Experimental results

Experiments find that C4H7O4N (P21) has a formation enthalpy of -970 kJ/mol. Experiment gives NaNdF4 (P-6, 298 K) a formation enthalpy of -2300 kJ/mol.